What is the forbidden gap of EuIr2Si2? It has none, as it is a metal.

The forbidden gap is 4.5 eV in LaN5Si3, against 0.18 eV in Al2(FeSi)3.

For Ru2Si3 (orthorhombic), the forbidden gap is about 1.08 eV.

Ba0.35Sr0.65Si2 and Y4Si3S12 have forbidden gaps of 1.15 and 2.5 eV, respectively.